Band gap
- Re₇B₃: 0 eV
- ReBe₂₂: 0 eV
- rhenium trioxide (ReO₃): 0 eV
- ReSi1.75: 0.15 eV
- NbRe: 0 eV
- RhSc: 0 eV